| compound | birefringence, lab-measured |
|---|---|
| MoS2 (P63/mmc, film, at 1530 nm) | 1.4 |
| Sn3PO5F (P21/c, at 546 nm) | 0.117 |
| AgGaTe2 (I-42d, at 1300 nm) | 0.038 |
| Mn(OH)2 (P-3m1, at 589 nm, optically negative) | 0.04 |
| CdGeAs2 (I-42d, at 2880 nm, optically positive) | 0.1167 |
| Cu(BO2)2 (I-42d, at 800 nm, 293 K) | 0.0031 |
| RbBe2BO3F2 (R32, at 400 nm) | 0.078 |
| SiC (P63mc, 8-layer polytype, at 584 nm) | 0.0377 |